The band gap of ZrTe5 is around 0.07 eV.

The valence and conduction bands of Cd0.99Be0.01Te are separated by about 1.53 eV.

The accepted value for the band gap of Mo0.91W0.09Te2 is about 0.98 eV.

The accepted value for the band gap of CsZnPrTe3 is about 2.12 eV.

Bi2TeSe2 has a 0.25 eV band gap.

Pt3Te4 is a metal (E_g = 0 eV).